What is the band gap of Cs2AgTlCl6? It is 1.96 eV. CsPbBr1.2Cl1.8 is characterized by a band gap of about 2.65 eV. With a band gap of 1.49 eV, Nb3Se5Cl7 is a semiconductor. The accepted value for the band gap of Cs2HfCl6 is approximately 5.6 eV. The conduction band of CsPbBr2.1Cl0.9 lies about 2.47 eV above its valence band. The conduction band of La3WO6Cl3 lies around 3.84 eV above its valence band. Cs2SnCl2.57Br3.43 is a wide-gap material with a band gap of approximately 3.51 eV. The band gap of CuCl is 3.4 eV. Sr2Cu(ClO)2 is a semiconductor with a band gap of around 2.0 eV. The conduction band of Hg3Te2Cl2 lies around 2.63 eV above its valence band.